[experimental] Ni3P (I-4, powder): unit cell = a = 8.955 Å, c = 4.387 Å